Rh3Th7
Band gap: 0 eV

Ge12Pt4Th
Band gap: 0 eV

ThB
Band gap: 0 eV

Th3As4
Band gap: 0.43 eV